The bandgap is 1.0 eV for MnSb₂S₄, 1.7 eV for ZnMn₂O₄, 0 eV for MnP, 2.5 eV for MnGeN₂, 2.41 eV for Rb₂MnP₂Se₆, 2.6 eV for Mn0.55Zn0.45GeN2, 0.31 eV for MnSb₂Se₄, 1.6 eV for ErMnO₃, 1.31 eV for MnV₂O₆ and 3.5 eV for Sr₂MnGe₂O₇.